The band gap of Cs2SnI5.28Br0.72 (1.29 eV) is narrower than that of Ba2SnSe3F2 (2.49 eV).